Bandgap
- thorium nitride fluoride (ThNF): 3.0 eV
- SnC2(SN)2: 3.37 eV
- LaPtBN: 0 eV
- strontium niobium oxynitride: 1.8 eV